{"formula": "NiS (R3m, 298.15 K)", "source": "measured", "heat capacity [J/(mol K)]": 47.1}
{"formula": "KIO3 (P1, 298.15 K)", "source": "measured", "heat capacity [J/(mol K)]": 106}